Nb4AlC3 is a metal, with no band gap.

NbBr5 (Eg = 2.0 eV) is a semiconductor.

The valence and conduction bands of DyNbO4 are separated by 4.93 eV.

The band gap is 3.95 eV in La3Ga5.5Nb0.5O14, against 2.05 eV in FeNbO4.

Nb2SnO6 possesses a band gap of 2.3 eV.

Nb3Be2 has a band gap of 0 eV. It is a metal.

Another example is CaNbO2N, with a band gap of 2.0 eV.

Nb3P is a metal, with no band gap.

Rb7NbAs4 is known to have a band gap of 1.8 eV.